Band gap
- IrAsSb: 0.4 eV
- IrSb2: 0.98 eV
- Mg3Sb1.1Bi0.9: 0.24 eV
- ErNi0.96Sb: 0.1 eV